The band gap of Ag2SrGeS4 is 1.73 eV. The accepted value for the band gap of CuBiSCl2 is about 1.44 eV. Ba2As1.25Sb0.75S5 exhibits a band gap of around 1.82 eV. Hf3Fe(CuS4)2 exhibits a band gap of approximately 0.22 eV. The band gap of MgY6Si2S14 is approximately 2.26 eV. What is the band gap of Ba3In2O5Cu2S1.5Se0.5? It is 1.65 eV.